Band gap
- Sr2ZnGe2O7: 4.31 eV
- Na2ZnSe2: 2.9 eV
- BaZnBi2: 0 eV
- Cu2.06Zn1.02Ge0.57Si0.41Se4: 1.54 eV
- ZnSnP14: 1.6 eV
- Bi2ZnOB2O6: 3.03 eV